E_g(Ba₃Si₆O₁₂N₂) = 5.25 eV. The accepted value for the gap of Cr₂O₃ is about 3.4 eV. The gap in Ba₂In₂O₅ amounts to about 2.94 eV. For SrIn₂O₄, the gap is approximately 3.6 eV. For Cd₂Ta₂O₇, the gap is around 3.35 eV. Bi₂YO₄Cl is characterized by a gap of 2.5 eV.